Bandgap
- CdGa₂S₂Se₂: 2.67 eV
- ThGa₂: 0 eV
- strontium gallate: 4.7 eV
- Li0.8Zn0.2Ge1.8Ga0.2N3: 3.54 eV
- gallium(III) phosphate (GaPO₄): 7.1 eV
- AgGaGe₂Se₆: 2.15 eV